| Compound | Band gap (eV) |
|---|---|
| lithium magnesium nitride | 3.3 |
| magnesium heptaboride (MgB₇) | 1.9 |